The conduction band of KAg₂PS₄ lies about 2.92 eV above its valence band.

KAgTeS₃ is a semiconductor. Its band gap is 2.4 eV.

Potassium trivanadate (KV₃O₈) possesses a band gap of about 1.91 eV.

K0.8Fe1.6Se2 is characterized by a band gap of 0.5 eV.